RbSnAsS5 is a semiconductor whose bandgap is about 2.07 eV. RbPb2Cl5 has a bandgap of about 4.83 eV. Rubidium (Rb) is a metal, with no bandgap. Rubidium germanium chloride (RbGeCl3) ($E_g$ = 3.9 eV) is a wide-gap material. For rubidium iodide, $E_g$ = 6.1 eV. RbOs2O6 is a metal ($E_g$ = 0 eV). How wide is the bandgap in RbBiGeS4? It's approximately 2.23 eV. It takes around 2.05 eV to lift an electron across the bandgap of RbZnAgS2. Take the bandgap of rubidium bromide (RbBr) to be 7.4 eV. Rubidium hexachlorotellurate is a semiconductor whose bandgap is approximately 2.38 eV.